{"formula": "LuMg (Pm-3m)", "source": "measured", "unit cell": "a = 3.727 Å, 25.89 Å³ per atom"}
{"formula": "C8H6Br2Cl2CuN4 (P21/c, 130 K)", "source": "measured", "unit cell": "13.50 Å³ per atom"}